Values from experiment

Measurements on LiCoPO4 (Pnma, polycrystal, 98% dense) yield a Young's modulus of 137 GPa.
By experiment, one obtains for NbC0.964 (Fm-3m, 296 K) a Young's modulus of 488.4 GPa.
Measurements on Be (P63/mmc) yield a Young's modulus of 312 GPa.
By experiment, one obtains for ZrB2 (P6/mmm, polycrystal, 97% dense) a Young's modulus of 495 GPa.